The forbidden gap in MgDy2S4 amounts to 2.38 eV. For Cd0.45Mg0.55Se, E_g = 2.82 eV. What is the forbidden gap of MgPtSi? It has none, as it is a metal. MgB7 has a wider forbidden gap (1.9 eV) than MgTi(NiSb)2 (0.22 eV). What is the forbidden gap of LiLaMgWO6? It is 3.7 eV. For BaMg3SiN4, E_g = 4.0 eV. MgYb2S4 has a forbidden gap of approximately 2.5 eV. The forbidden gap is 2.38 eV in MgEr2S4, against 0.71 eV in Mg2Ge0.8Si0.2.